Gap
- CFe₂Si₂Y₂: 0 eV
- CsYSiS₄: 3.8 eV
- CsHgYSe₃: 2.54 eV
- yttrium dicarbide (YC₂): 0 eV
- Y₂Ta₂O₅N₂: 2.2 eV
- yttrium monoselenide (YSe): 0 eV
- YZnAsO: 1.9 eV
- yttrium palladium bismuthide: 0.1 eV
- Al₂Y: 0 eV
- yttrium orthovanadate (YVO₄): 3.7 eV